It takes 4.4 eV to lift an electron across the band gap of mercury(II) chloride.

CaHg₃ has no band gap: it is a metal.

HfIrSi has a band gap of 0 eV. It is a metal.

BaHf0.057Zr0.943S3 has a band gap of 1.87 eV.